- CaTiO3 (Pnma): unit cell (experimental) a = 5.44 Å, b = 7.639 Å, c = 5.38 Å, 11.18 Å³ per atom
- Sr2CrN3 (P-1, 173 K): unit cell (experimental) a = 5.718 Å, b = 5.954 Å, c = 6.659 Å
- Zr3PbC2 (P63/mmc, polycrystal): unit cell (experimental) a = 3.377 Å, c = 20.007 Å
- K4Nb11Al2O20F (I4/mmm): unit cell (experimental) a = 8.786 Å, c = 12.637 Å, 12.83 Å³ per atom